| Material | $E_g$ (eV) |
|---|---|
| potassium bismuthate (KBiO3) | 2.04 |
| K2Cu2Sn2Se6 | 1.04 |
| KMnCuTe2 | 0.95 |
| K7NbAs4 | 1.8 |